Li2Ti6O13
Band-gap energy: 3.52 eV

BaTi2O5
Band-gap energy: 3.4 eV

TiBe2
Band-gap energy: 0 eV

Ti0.95Zr0.05O2
Band-gap energy: 2.81 eV